Energy gap
- CsTe₂O₆: 1.36 eV
- Cs₂Ag₂SnS₄: 2.72 eV
- Cs₄MnSb₂Cl₁₂: 2.98 eV
- Cs₂TeBr₄I₂: 1.73 eV
- Cs₃Bi₂Cl₉: 3.28 eV
- K₂CsSb: 1.0 eV